| Material | Band gap (eV) |
|---|---|
| HfSe2 | 1.13 |
| GeS0.15Se0.85 | 1.21 |
| LaFeSiH | 0 |
| LuPd2Si2 | 0 |